Table 2. Band gap of some solids
Material	E_g (eV)
Ti0.9375V0.0625O2	2.91
Cs2Sn0.25Ti0.75Br6	1.81
Ca0.98Mg0.02TiO3	3.44
La4Ti3O12	3.9
Ti3Co	0
BaLa4Ti4O15	3.85